| composition | unit cell, lab-measured |
|---|---|
| ZnO (P63mc) | a = 3.351 Å, c = 5.226 Å, 12.71 Å³ per atom |
| PuPd3 (Pm-3m) | a = 4.095 Å, 17.17 Å³ per atom |
| CoCu2SnSe4 (I-42m) | a = 5.668 Å, c = 11.315 Å, 22.72 Å³ per atom |
| TiSnPt (F-43m) | a = 6.16 Å, 19.48 Å³ per atom |
| C3H2 (P-1, 173 K) | 9.76 Å³ per atom |
| Cu2V2O7 (Fdd2, ceramic, alpha, orthorhombic, 300 K) | a = 20.692 Å, b = 8.413 Å, c = 6.451 Å |
| KBrO3 (R3m) | a = 6.006 Å, c = 8.141 Å, 16.95 Å³ per atom |
| SmGe3Rh5 (P63/m) | a = 22.744 Å, c = 3.888 Å, 16.13 Å³ per atom |
| C4H11P2O6N (P-1, 293 K) | 8.75 Å³ per atom |
| BaAg5 (P6/mmm) | a = 5.72 Å, c = 4.645 Å, 21.94 Å³ per atom |
| CaTeO3 (P21) | 17.48 Å³ per atom |
| PrLiGe2 (Pnma, 200 K) | a = 7.785 Å |
| Rb4P21I (Cmcm) | a = 21.868 Å, b = 13.28 Å, c = 9.772 Å, 27.29 Å³ per atom |
| LaMnGe (P4/nmm) | a = 4.254 Å |
| PbBi2Te4 (R-3m) | a = 4.436 Å, c = 41.636 Å |
| C8H16Au2N8O8Zn (P-1, 293 K) | 12.58 Å³ per atom |
| Eu (Im-3m) | a = 4.582 Å |
| LaMg (Pm-3m) | a = 3.97 Å, 31.29 Å³ per atom |
| NdCrAsO (P4/nmm, 300 K) | a = 3.97 Å, c = 8.876 Å, 17.49 Å³ per atom |
| NaCu3F7 (C2/c) | a = 12.124 Å, b = 7.344 Å, c = 6.924 Å |
| LiSeCN (Pnma) | a = 7.887 Å, b = 6.244 Å, c = 5.494 Å |
| ScMn6Sn6 (P6/mmm) | a = 5.489 Å, c = 8.989 Å |
| Ag0.208Pd0.792 (Fm-3m, 123 nm) | a = 3.937 Å |
| La2MnNiO6 (P21/c, powder) | a = 5.464 Å, b = 5.512 Å |